CaPt₃P is a metal ($E_g$ = 0 eV). The valence and conduction bands of Ca₂FeOsO₆ are separated by 1.2 eV. For Ca₂Ge₇O₁₆, $E_g$ = 5.5 eV. Ca₂CdTeO₆ exhibits a band gap of approximately 3.9 eV.